Band-gap energy
- rhodium diselenide: 0.6 eV
- Cu2EuGeSe4: 1.74 eV
- Ga2Se0.3Te2.7: 1.15 eV
- GeS0.63Se0.37: 1.42 eV